PuC is metallic, so its energy gap is 0 eV.

Another example is H₄Pb₃C₄Br₄O₄, with an energy gap of 3.71 eV.

YPd₂B₂C is metallic, so its energy gap is 0 eV.

Take the energy gap of CoC₂(SN)₂ to be 3.2 eV.

LuC₂ is metallic, so its energy gap is 0 eV.

C₁₀H₄N₄S₄ is a semiconductor whose energy gap is 2.61 eV.

It takes around 2.08 eV to lift an electron across the energy gap of C₁₈H₁₀Cl₂O₂S₂.

The energy gap in C (diamond) amounts to 5.47 eV.

The energy gap of CsBiC₄ is 0 eV, as it is metallic.

C₆H₆ exhibits an energy gap of 8.0 eV.